Values from experiment

Measurements on In0.03Ga0.97Sb (F-43m, diffuse reflectance) yield a band gap of 0.66 eV. Measurements on YVO3 (Pnma, orthorhombic distorted perovskite, spectroscopic ellipsometry) yield a band gap of 1.6 eV. By experiment, one obtains for Bi2Te1.6S1.4 (R-3m, tetradymite, rhombohedral, ARPES, 20 K) a band gap of 0.2 eV. Measurements on ErV2BiO8 (I41/amd, diffuse reflectance) yield a band gap of 2.63 eV. By experiment, one obtains for Eu2MnGe2S6O (P-421m, powder, diffuse reflectance) a band gap of 2.34 eV. Measurements on CdSe (P63mc, film, wurtzite (hexagonal), optical absorption) yield a band gap of 1.8 eV. By experiment, one obtains for Sb2Se3 (Pnma, orthorhombic, (Sb4Se6)n ribbons along c, optical absorption, 300 K) a band gap of 1.29 eV. Measurements on Zn0.99Sb0.01O (P63mc, film, optical transmission, 295 K) yield a band gap of 3.26 eV.